Experiments find that AgGaTe2 (I-42d) has a band gap of 1.3 eV.